Si₆O₃H₆
Band gap: 2.6 eV

Ir₃Si₅
Band gap: 1.2 eV

CePd₂Si₂
Band gap: 0 eV

Sr₂SiS₄
Band gap: 4.35 eV